{"formula": "Ba3Ga3N5 (C2/c, 293 K)", "source": "experimental", "unit cell": "17.38 Å³ per atom"}
{"formula": "C10H8I2N2Pd (C2/c, 293 K)", "source": "experimental", "unit cell": "13.17 Å³ per atom"}
{"formula": "Cs2AgBiBr6 (I4/m, powder, tetragonal double perovskite, 30 K)", "source": "experimental", "unit cell": "a = 7.879 Å, c = 11.324 Å"}
{"formula": "Zn0.99Na0.01O (P63mc, film)", "source": "experimental", "unit cell": "a = 3.24 Å, c = 5.19 Å"}
{"formula": "Rb2Te (Fm-3m, powder)", "source": "experimental", "unit cell": "a = 8.49 Å"}
{"formula": "Al2P3H18C6N3O12 (P21, 293 K)", "source": "experimental", "unit cell": "9.77 Å³ per atom"}
{"formula": "CuH6C4S2N6 (P21/c, 150 K)", "source": "experimental", "unit cell": "11.22 Å³ per atom"}
{"formula": "ZnH6C2O6 (P21/c, 213 K)", "source": "experimental", "unit cell": "9.51 Å³ per atom"}
{"formula": "Sr2Au6.18Al2.82 (R-3c)", "source": "experimental", "unit cell": "a = 8.451 Å, c = 21.772 Å"}
{"formula": "LiIn2AgSe4 (I-42d)", "source": "experimental", "unit cell": "a = 6.029 Å, c = 11.655 Å"}
{"formula": "C10H10Cl4CoN2 (P21/c, 293 K)", "source": "experimental", "unit cell": "a = 7.675 Å, b = 19.742 Å, c = 9.491 Å"}
{"formula": "MgSiAs2 (I-42d)", "source": "experimental", "unit cell": "a = 5.908 Å, c = 10.6 Å"}
{"formula": "K(CoS)2 (I4/mmm, powder)", "source": "experimental", "unit cell": "a = 3.729 Å"}
{"formula": "Rb2Th3MgMo8O32 (C2/c, 293 K)", "source": "experimental", "unit cell": "17.37 Å³ per atom"}
{"formula": "VSO5 (Pnma, 292 K)", "source": "experimental", "unit cell": "a = 7.376 Å, b = 6.269 Å, c = 7.082 Å, 11.70 Å³ per atom"}
{"formula": "Au0.925Zr0.075 (Fm-3m)", "source": "experimental", "unit cell": "a = 4.085 Å"}
{"formula": "CuGaS2 (I-42d, chalcopyrite, 293 K)", "source": "experimental", "unit cell": "a = 5.351 Å, c = 10.478 Å"}
{"formula": "KPAuSe3 (C2/m, 298 K)", "source": "experimental", "unit cell": "a = 12.289 Å, b = 7.21 Å, c = 8.107 Å"}
{"formula": "Cu3Sb0.94Al0.06Se4 (I-42m, 97.5% dense)", "source": "experimental", "unit cell": "a = 5.653 Å, c = 11.25 Å"}
{"formula": "AgAlO2 (R-3m, 3-layer polytype, powder)", "source": "experimental", "unit cell": "a = 2.887 Å, c = 18.316 Å"}
{"formula": "CrFe2Si (Fm-3m)", "source": "experimental", "unit cell": "a = 5.679 Å"}
{"formula": "Li2AgBi (F-43m)", "source": "experimental", "unit cell": "a = 6.736 Å, 19.10 Å³ per atom"}
{"formula": "NiSe2 (Pa-3, powder)", "source": "experimental", "unit cell": "a = 5.96 Å"}
{"formula": "EuMoO4 (I41/a, 296 K)", "source": "experimental", "unit cell": "a = 5.391 Å, c = 12.006 Å"}
{"formula": "ZrRh (Pm-3m)", "source": "experimental", "unit cell": "a = 3.255 Å, 17.24 Å³ per atom"}
{"formula": "TiSe (P63/mmc)", "source": "experimental", "unit cell": "a = 3.559 Å, c = 6.22 Å, 17.06 Å³ per atom"}
{"formula": "CaMn2O4 (Pbcm, powder, orthorhombic postspinel, Pbcm setting, 300 K)", "source": "experimental", "unit cell": "a = 3.158 Å, b = 9.992 Å, c = 9.674 Å"}
{"formula": "YbBPd3 (Pm-3m)", "source": "experimental", "unit cell": "a = 4.088 Å, 13.66 Å³ per atom"}
{"formula": "YPtBi (F-43m, half-Heusler (MgAgAs type))", "source": "experimental", "unit cell": "a = 6.64 Å"}
{"formula": "HfGaPd (P-62c, 293 K)", "source": "experimental", "unit cell": "a = 7.157 Å, c = 6.894 Å, 16.99 Å³ per atom"}
{"formula": "CaPd2As2 (I4/mmm, powder, ThCr2Si2-type, collapsed tetragonal)", "source": "experimental", "unit cell": "a = 4.282 Å, c = 10.088 Å"}
{"formula": "ScTeO3F (Pnna)", "source": "experimental", "unit cell": "a = 5.774 Å"}